The valence and conduction bands of BaSe are separated by 3.7 eV. The conduction band of Ba3In2O5Cu2S0.5Se1.5 lies around 1.44 eV above its valence band. Going from BaFe2S3 to Ba3Lu4O9, the band gap rises from 0.16 eV to 5.64 eV.